With a gap of about 1.26 eV, Tl2SnHgSe4 is a semiconductor.

K2Hg6S7 is a semiconductor. Its gap is 1.51 eV.

KHgSb is a narrow-gap material with a gap of about 0.2 eV.

Consider HgS, which has a gap of approximately 2.0 eV.

The gap is 2.7 eV in K2Hg3Ge2S8, against 2.22 eV in Hg3Se2Br2.